HfGeTe4 is known to have a bandgap of 0.6 eV.

The valence and conduction bands of Sb2Se1.5Te1.5 are separated by 0.09 eV.

It takes 2.2 eV to lift an electron across the bandgap of cesium hexabromotellurate.

The bandgap of Bi2Te2S is 0.22 eV.